Laboratory data

- Na2MgAlF7 (Imma): unit cell (measured) a = 7.051 Å, b = 9.968 Å, c = 7.285 Å, 11.64 Å³ per atom
- Sr2Sc2B4O11 (P-1): unit cell (measured) 11.60 Å³ per atom
- Cs3Cu2Br5 (Pnma): unit cell (measured) a = 9.524 Å, b = 10.979 Å, c = 13.648 Å, 35.68 Å³ per atom
- YbFeGe (C2/m): unit cell (measured) 18.36 Å³ per atom
- Na3Sb (P63/mmc): unit cell (measured) a = 5.366 Å
- KNdSe2 (R-3m, 300 K): unit cell (measured) a = 4.313 Å
- Ni0.19Fe2.805O4 (Fd-3m, 295 K): unit cell (measured) a = 8.389 Å
- Cu4FeGe2S7 (C2, 296 K): unit cell (measured) b = 5.359 Å